Experimental results

formula	value (measured) [Cr atoms per Fe site]
FeSi (P213): Approximate critical fraction y of Fe replaced by Cr, in Fe(1-y)Cr(y)Si, above which the low-temperature insulating state of FeSi is suppressed and the alloy is metallic	0.02